Measured properties

By experiment, one obtains for Mn2CoSb (F-43m, polycrystal, 5 K) a saturation moment per atom of 0.98 μB.
Measurements on CrGeTe3 (R-3, layered van der Waals honeycomb, 2 K) yield a saturation moment per atom of 0.6 μB.
By experiment, one obtains for EuPtGe3 (I4mm, BaNiSn3-type tetragonal, 1.85 K) a saturation moment per atom of 1.3 μB.
Measurements on Sm2NiMnO6 (P21/c, film, monoclinic double perovskite, 5 K) yield a saturation moment per atom of 0.496 μB.